ZnCr₂Se₄
Band-gap energy: 1.28 eV

Cr₅Ru₃
Band-gap energy: 0 eV

chromium tribromide (CrBr₃)
Band-gap energy: 1.48 eV

chromium(III) oxide chloride
Band-gap energy: 2.8 eV

CrTa₃S₆
Band-gap energy: 0 eV

cobalt(II) chromite
Band-gap energy: 2.5 eV

CrFeO₃
Band-gap energy: 1.67 eV

trichromium silicide (Cr₃Si)
Band-gap energy: 0 eV

dysprosium orthochromite (DyCrO₃)
Band-gap energy: 3.28 eV

YCr₆Ge₆
Band-gap energy: 0 eV